MoC0.5B0.5 is a metal, with no band gap.

How wide is the band gap in NaB3P2S10? It's 3.42 eV.

Y3Os8B6 is a metallic conductor, and has no band gap.

YPd2B2C has no band gap: it is a metal.

How wide is the band gap in (K3I)SmB12(GaS4)3? It's approximately 2.35 eV.

The band gap in Ba2B5O9Cl amounts to around 6.56 eV.